The valence and conduction bands of EuZn2Sb2 are separated by 0.45 eV.

The conduction band of PtSb2 lies 0.1 eV above its valence band.

Take the band gap of Cs(SbS2)2 to be approximately 2.05 eV.

Cs2Sb2Sn3S10 is known to have a band gap of 2.34 eV.